Reported measurements

composition & method & unit cell \\
\hline
BaPt2Bi2 (P21/m, powder, monoclinic BaAu2Sb2-type) & experiment & a = 4.97 Å, b = 4.85 Å, c = 10.65 Å \\
SnS0.12Se0.88 (Pnma) & experiment & a = 11.48 Å, b = 4.15 Å, c = 4.43 Å \\
La0.7Bi0.3FeO3 (Pnma, ceramic, orthorhombic perovskite, Pbnm setting) & experiment & a = 5.55 Å, b = 5.57 Å, c = 7.86 Å \\
Pb0.20Sn0.80Te (Fm-3m, rock salt) & experiment & a = 6.34 Å \\